Tl4PbSe3 exhibits a bandgap of around 0.34 eV.

How wide is the bandgap in Pb2Nb2Se4O15? It's 3.15 eV.